Ta2Se is a metal, with no band gap.

Rubidium lanthanum tantalate (RbLaTa2O7) exhibits a band gap of 3.88 eV.

Elemental tantalum (Ta) is metallic, so its band gap is 0 eV.

The valence and conduction bands of lithium metatantalate (LiTaO3) are separated by 4.7 eV.

Copper(II) tantalate (CuTa2O6) is a semiconductor whose band gap is 2.4 eV.

Trilithium tantalate possesses a band gap of 4.65 eV.